compound	value (measured) [1e15 rad/s]
Fe (Im-3m, 298 K): Unscreened Drude plasma frequency (angular) of bcc iron in its ferromagnetic state (spins parallel) at 298 K; the value for that state alone, not a difference between magnetic orders	5.09